Na₂CuSbS₃
Energy gap: 1.8 eV

LaSF
Energy gap: 2.8 eV

SnS0.3Se0.7
Energy gap: 0.91 eV

K₂SnAs₂S₆
Energy gap: 1.89 eV

BaAl₂S₄
Energy gap: 4.1 eV

MgY₂S₄
Energy gap: 2.38 eV